Laboratory data

As measured, Te2W (Pmn21, nanostructure, 1 layer, micro-focus laser ARPES at 30-40 K) is found to have a band gap of 0.1 eV. Ag6PS5Br (F-43m, powder, UV-vis-NIR diffuse reflectance) was studied experimentally, and its band gap equals 1.9 eV. AgGaS1.8Se0.2 (Pna21, nanostructure, UV-vis absorption edge) was studied experimentally, and its band gap equals 2.6 eV. As measured, Cu0.735Ga0.71Ge0.285S2 (I-42d, diffuse reflectance, 295 K) is found to have a band gap of 2.1 eV. As measured, GaSb (F-43m, zinc blende, optical absorption, 300 K) is found to have a band gap of 0.7 eV. BaNb2O6 (C2221, powder, diffuse reflectance) was studied experimentally, and its band gap equals 3.8 eV. As measured, CrNbO4 (P42/mnm, UV-vis diffuse reflectance) is found to have a band gap of 2.4 eV. As measured, VO2 (C2/m, give or take 0.1, in a phase that strain holds, at an unstated temperature, by infrared spectroscopy and ellipsometry, on a twinned crystal) is found to have a band gap of 0.6 eV. AlN (P63mc, film, wurtzite, optical transmission) was studied experimentally, and its band gap equals 5.9 eV. Na3Sb (P63/mmc, film, optical absorption and photoconductivity) was studied experimentally, and its band gap equals 1.1 eV. HgIn2Te4 (I-4) was studied experimentally, and its band gap equals 0.9 eV. As measured, Eu2SiO4 (P21/c, optical absorption edge, 295 K) is found to have a band gap of 2.5 eV. KBiSe2 (R-3m, powder, diffuse reflectance) was studied experimentally, and its band gap equals 1.1 eV. Be0.17Zn0.83O (P63mc, optical band gap) was studied experimentally, and its band gap equals 3.8 eV. CaMnGe2O6 (C2/c, powder, diffuse reflectance) was studied experimentally, and its band gap equals 3.4 eV. As measured, Tm2O3 (Ia-3, optical spectra (Kimura et al. 2000)) is found to have a band gap of 5.5 eV. BaZrO3 (Pm-3m, cubic perovskite, UV-visible transmittance) was studied experimentally, and its band gap equals 4.8 eV. RbHfCuSe3 (Cmcm, powder, diffuse reflectance) was studied experimentally, and its band gap equals 1.2 eV. As measured, WO3 (P21/c, nanostructure, UV-visible absorbance) is found to have a band gap of 2.6 eV. As measured, IrSb2 (P21/c, polycrystal, from high-temperature transport measurements) is found to have a band gap of 1.0 eV. ZnO (P63mc, film, optical absorption, 295 K) was studied experimentally, and its band gap equals 3.3 eV. As measured, AgAlS2 (I-42d, thermoreflectance, 300 K) is found to have a band gap of 3.2 eV. As measured, Ti0.965P0.068O1.967 (I41/amd, film, UV-vis transmission) is found to have a band gap of 3.3 eV. Ga2O3 (C2/m, film, beta (monoclinic), UV-Vis transmission and reflection) was studied experimentally, and its band gap equals 5.0 eV.